| Compound | Band gap (eV) |
|---|---|
| KPAuSe3 | 1.93 |
| W3P | 0 |
| ZnP2 (P41212) | 2.21 |
| NbPRh | 0 |
| TlBiP2Se6 | 1.23 |
| EuFe2P2 | 0 |
| La(FeP)2 | 0 |
| Eu3InP3 | 0.5 |
| BaNi2P2 | 0 |
| Cd4P2Cl3 | 2.21 |